- K11In6Bi9 (P-1): unit cell (measured) 36.54 Å³ per atom
- BaNa2Ti2Si4O14 (Ima2): unit cell (measured) a = 10.4 Å, b = 13.85 Å, c = 8.1 Å, 12.68 Å³ per atom
- Sr4V2(Se2O7)3 (Fdd2, 296 K): unit cell (measured) a = 12.158 Å, b = 25.161 Å
- RbNbO3 (P-1): unit cell (measured) 17.24 Å³ per atom
- Sr5Cd2Sb5F (Cmcm, 120 K): unit cell (measured) a = 4.758 Å, b = 22.145 Å, c = 14.727 Å, 29.84 Å³ per atom
- InSb2S4Cl (C2/m, 293 K): unit cell (measured) 24.32 Å³ per atom
- Mo5As4 (I4/m, powder): unit cell (measured) a = 9.595 Å, c = 3.284 Å
- C6H6N4O2 (P-1, 153 K): unit cell (measured) a = 5.025 Å, b = 7.098 Å, c = 10.12 Å
- GdP4H4NO12 (C2/c, 293 K): unit cell (measured) 11.09 Å³ per atom
- Fe0.92O (Fm-3m): unit cell (measured) a = 4.298 Å
- Rb3Cu2Cl7 (Ccce): unit cell (measured) a = 7.216 Å, b = 24.843 Å, c = 7.216 Å, 26.95 Å³ per atom
- KBaVO4 (Pnma): unit cell (measured) a = 7.774 Å, b = 5.899 Å, c = 10.375 Å, 16.99 Å³ per atom
- C2H6Cd (P21/c, 150 K): unit cell (measured) b = 7.711 Å
- GdFe2BiO6 (Pnma): unit cell (measured) c = 5.394 Å
- C7H10N2O2 (P-1, 293 K): unit cell (measured) 9.67 Å³ per atom
- Sr3Li6Ta2O11 (Pmma, 298 K): unit cell (measured) a = 10.594 Å, b = 8.345 Å, c = 5.827 Å, 11.71 Å³ per atom